{"formula": "Nb3Ge (Pm-3n): Formation energy of one Nb-site (chain-site) vacancy in A15 Nb3Ge, about 1.4 eV; positive means the vacancy costs energy. Indirect estimate: the activation energy of reordering by thermal vacancies (above about 700 C) minus that of reordering by irradiation-induced vacancies (about 400-600 C)", "source": "measured", "value [eV]": 1.4}
{"formula": "GaSb (F-43m): Activation enthalpy Q for the diffusion of Ag impurity atoms in single-crystal GaSb, in D = D0 exp(-Q/kT) with D0 = 1.8e-4 cm2/s (a positive barrier; the Ag-diffused material is p-type, with 6e18 holes per cm3 at 300 K)", "source": "measured", "value [eV]": 1.2}